The valence and conduction bands of Na2GeSe3 are separated by around 2.6 eV.

For Na3Cu4S4, the band gap is zero.

Cs2NaScI6 has a band gap of approximately 3.1 eV.

What is the band gap of NaGe3P3? It is 2.06 eV.